Table 3. Energy gap of some solids
Material	Eg (eV)
LaH2	0
LaErS3	1.6
ZnLa2Se4	1.86
CaLa2S4	2.7